RbNi2Se2 is a metal (E_g = 0 eV). Ni5Zr has no band gap: it is a metal.